Table 4. Band gap of some solids
Material	Eg (eV)
NaHfCuS3	1.5
Cs2NaYI6	3.65
sodium metatantalate	4.0
sodium iridate (Na2IrO3)	0.42